Laboratory data

- Au2Pb (Fd-3m, 298 K): formation enthalpy (experimental) -9.3 kJ/mol
- Cd2Pr (P-3m1, 298 K): formation enthalpy (experimental) -138 kJ/mol
- As2O3 (Fd-3m): formation enthalpy (experimental) -657 kJ/mol
- GaP (F-43m, 298 K): formation enthalpy (experimental) -103 kJ/mol
- NaNH2 (Fddd, at 298 K, from a table of selected values): formation enthalpy (experimental) -124 kJ/mol
- Na4SiO4 (P-1, 298 K): formation enthalpy (experimental) -2100 kJ/mol
- MnTe (P63/mmc, at 298 K, from electromotive forces at 300–450 K): formation enthalpy (experimental) -109 kJ/mol
- ScF3 (Pm-3m, 298.15 K): formation enthalpy (experimental) -1630 kJ/mol